| Compound | Gap (eV) |
|---|---|
| Sr2YTaO6 | 4.7 |
| SrNbO2N | 1.8 |
| SrPd2Ge2 | 0 |
| Sr2GaSbO6 | 3.83 |